Zn0.25Mn0.75Ga2Se4 is a semiconductor whose band gap is 2.52 eV.

GaPt is a metal, with no band gap.

Take the band gap of Gd3Sc2Ga3O12 to be approximately 6.4 eV.

Consider Ga2.25As0.75Se2.25, which has a band gap of 1.7 eV.